## CsCd(NO2)3 (R3, powder, 295 K)
Experimental results
unit cell: c = 9.417 Å

## La3RuI3 (P21/m, 293 K)
Experimental results
unit cell: 36.19 Å³ per atom

## RbIO2F2 (Pca21)
Experimental results
unit cell: a = 8.567 Å

## Ca0.99Y0.01F2.01 (Fm-3m, 293 K)
Experimental results
unit cell: a = 5.466 Å

## SrLi3AlO4 (P-1, triclinic ordered variant of UCr4C4 type, 296 K)
Experimental results
unit cell: a = 5.752 Å, b = 7.327 Å, c = 9.72 Å

## Li3Cu2SbO6 (C2/m, powder)
Experimental results
unit cell: a = 5.465 Å, b = 8.722 Å, c = 5.385 Å

## Mn0.86Pt3.14 (Pm-3m)
Experimental results
unit cell: a = 3.9 Å

## KCuC2 (P42/mmc, powder)
Experimental results
unit cell: a = 4.908 Å

## RbNa2BO3 (Pmmn)
Experimental results
unit cell: a = 5.68 Å

## LaP5 (P21/m)
Experimental results
unit cell: a = 4.885 Å, b = 9.673 Å, c = 5.577 Å

## KY2Ti2S2O5 (P4/mmm)
Experimental results
unit cell: a = 3.716 Å, c = 14.868 Å, 17.11 Å³ per atom

## RhPb2 (I4/mcm, powder, 295 K)
Experimental results
unit cell: a = 6.674 Å, c = 5.831 Å

## CsTh2Mn4P4N2 (I4/mmm, powder, 300 K)
Experimental results
unit cell: a = 4.019 Å, c = 31.866 Å

## Na3Ag3W2O6F6 (R-3)
Experimental results
unit cell: a = 5.742 Å, c = 28.638 Å, 13.63 Å³ per atom

## PuSn3 (Pm-3m)
Experimental results
unit cell: a = 4.63 Å

## GaSnBO4 (Pnma, powder)
Experimental results
unit cell: a = 7.276 Å

## MnB (Pnma, 295 K)
Experimental results
unit cell: a = 5.539 Å, b = 2.962 Å, c = 4.127 Å

## Cu3Sn (Cmcm, 293 K)
Experimental results
unit cell: a = 5.52 Å, b = 38.239 Å, c = 4.332 Å, 14.29 Å³ per atom

## Cs3CoI4NO3 (Pnma)
Experimental results
unit cell: a = 10.078 Å, b = 11.621 Å, c = 14.262 Å, 34.80 Å³ per atom

## CH8BN (Pnma, 150 K)
Experimental results
unit cell: a = 11.135 Å, b = 6.558 Å, c = 4.919 Å

## Na2S (Fm-3m)
Experimental results
unit cell: a = 6.537 Å

## SrIrO3 (C2/c, powder, monoclinic distorted 6H perovskite, 300 K)
Experimental results
unit cell: a = 5.601 Å, b = 9.626 Å, c = 14.168 Å

## RhC3O3 (P21/c)
Experimental results
unit cell: 16.64 Å³ per atom

## Sr3Mn1.0Fe1.0O6.46 (I4/mmm)
Experimental results
unit cell: a = 3.842 Å, c = 20.132 Å

## NaV3O8 (P21/m)
Experimental results
unit cell: 14.65 Å³ per atom

## Cd0.4Zn0.6S (P63mc)
Experimental results
unit cell: a = 3.91 Å, c = 6.41 Å

## C5F4 (P21/c, 100 K)
Experimental results
unit cell: 11.76 Å³ per atom

## Ti3Cu (P4/mmm)
Experimental results
unit cell: a = 4.158 Å, c = 3.594 Å, 15.53 Å³ per atom

## Fe0.76Co0.24 (Im-3m)
Experimental results
unit cell: a = 2.866 Å

## Bi3Re3O11 (Pn-3, KSbO3-type cubic)
Experimental results
unit cell: a = 9.367 Å

## BeCl2 (Ibam)
Experimental results
unit cell: a = 5.285 Å, b = 9.807 Å, c = 5.227 Å

## LaClO (P4/nmm, 293 K)
Experimental results
unit cell: a = 4.12 Å, c = 6.883 Å, 19.47 Å³ per atom